Values from experiment

composition	value (measured) [K]
MnCoGe (P63/mmc, powder): Temperature at which orthorhombic Pnma transforms to hexagonal P63/mmc on heating, with 50% of Co replaced by Ni; down from 370 K at 14% Ni, and near the minimum of the series	290
Cr (Im-3m): Antiferromagnetic (spin-density-wave) ordering temperature of Cr with 0.32 at.% Ge, the triple point where the paramagnetic, commensurate and incommensurate spin-density-wave states meet	304
La(MnGe)2 (I4/mmm): Curie temperature (antiferromagnet to canted ferromagnet on cooling) of LaMn1.5Fe0.5Ge2, with 25% of the Mn replaced by Fe, down from 325 K without Fe	162
Bi3S3O2 (I4/mmm, polycrystal): Superconducting ordering temperature of Bi3O2S3 under a hydrostatic pressure of 6 kbar (0.6 GPa), down from about 4.0 K at ambient pressure, from magnetic susceptibility	3.3
VO2 (P42/mnm): Temperature below which rutile develops two-dimensional M2-like order of metal-metal dimers in {110} planes, with 19% of V replaced by Mo (undoped VO2 dimerises in three dimensions at about 340 K)	151
MnPPt5 (P4/mmm, polycrystal): Curie temperature of the ferromagnetic order when all P is replaced by As (x = 1, isostructural MnPt5As)	301
Pr(MnSi)2 (I4/mmm): Néel temperature (antiferromagnetic order of the Mn sublattice) of unsubstituted PrMn2Si2, the x = 0 reference for replacing Si by Ge	365
YVO3 (Pnma): Neel temperature of the monoclinic P21/c (P21/b) phase, below which the V moments order antiferromagnetically, mainly C-type in the ab plane with a weak G-type part along c; the order becomes pure G-type when the crystal returns to Pnma at 77 K	116
Mn2Sb (P4/nmm): Curie temperature of Mn2Sb: paramagnetic above, ferrimagnetic below, with unequal Mn(I) and Mn(II) moments antiparallel	550
BaTiO3 (Pm-3m): Ferroelectric Curie temperature (cubic paraelectric above, tetragonal ferroelectric below) of Ba1-xCaxTiO3 with x = 0.20 of the Ba replaced by Ca	395.8
Co4N (Pm-3m, film): Magnetic ordering temperature (canted antiferromagnetic or ferrimagnetic order below it) of Co3ZnN, which is Co4N with Zn on all the 12-fold corner sites (one Co in four replaced)	25
FePd3 (Pm-3m): Ferromagnetic Curie temperature of L12-ordered (Pm-3m) Pd3Fe, the unchanged phase, as the reference for disordering to fcc (A1, Fm-3m)	545
MnNi2Sb (Fm-3m, powder): Ferromagnetic Curie temperature of nominal MnNi1.75Sb (one Ni site in eight vacant), up from 352 K for nominal MnNi2Sb made the same way	388
SnTe (Fm-3m, 6-layer polytype, film, 20 nm): Ferroelectric ordering temperature of a SnTe film about 20 nm thick, against about 100 K in the bulk crystal and 270 K in a film one unit cell thick	130
GeRu (P213): Magnetic ordering temperature (ferromagnetic or helimagnetic order) of RuGe with 3.8% of the Ru replaced by Co; undoped RuGe is diamagnetic and does not order	6.5
HfB2 (P6/mmm, powder): Superconducting transition temperature of HfB2 with 3% of the Hf atoms replaced by V (Hf0.97V0.03B2); undoped HfB2 does not superconduct above 1 K	7.31